Values from experiment

compound & method & bulk modulus [GPa] \\
\hline
HgO (Pnma, powder) & experiment & 44 \\